Table 7. Bandgap of some solids
Material	Eg (eV)
Cs2UCl6	3.17
CsSnBrCl2	2.42
Cs2FeAgCl6	1.55
Hg3S2Cl2	2.56
La3WO6Cl3	3.84
Cs3Sb1.48Bi0.52Cl9	2.83
K2SbF2Cl3	4.01
Hg3Bi2S2Cl8	3.26
Cs2AgTlCl6	1.96
Ca2CuO2Cl2	2.04